LiAlB14 is a semiconductor with a gap of 1.82 eV.

LiCaAlF6 exhibits a gap of around 12.65 eV.

UAl2 is a metallic conductor, and has no gap.

The conduction band of CuAlSe2 lies 2.67 eV above its valence band.

BaCo2Al9 is a metallic conductor, and has no gap.

The valence and conduction bands of YAl3(BO3)4 are separated by about 7.5 eV.